What is the energy gap of CaNi₂? It has none, as it is a metal. The energy gap of Ca₂CdAs₂ (1.0 eV) is narrower than that of CaLa₄Ti₄O₁₅ (3.79 eV). Ca₅(PO₄)₂(SiO₄) is known to have an energy gap of 5.16 eV.